Ti₃GeC₂ is a metal ($E_g$ = 0 eV). Ti₄Ir₂O is a metal ($E_g$ = 0 eV). Titanium(III) oxide chloride is a semiconductor with a band gap of 1.8 eV. What is the band gap of Ti₂AlN? It has none, as it is a metal. The band gap in K0.8Ti1.73Li0.27O4 amounts to approximately 3.79 eV. Li₂Nd₂Ti₃O₁₀ exhibits a band gap of 3.65 eV. SnZr0.58Ti0.42Se3 is a semiconductor. Its band gap is 0.78 eV. The band gap of Hf0.3Ti0.7Se2 (0.1 eV) is narrower than that of Zr0.2Ti0.8S3 (1.19 eV). Titanium aluminium carbide 312 (Ti₃AlC₂) is a metal ($E_g$ = 0 eV).